The band-gap energy is 1.53 eV for SnS0.8Se1.2, 0.6 eV for AgBiSe2, 2.66 eV for Zn0.97Cd0.03Se and 1.2 eV for Sb2Se3.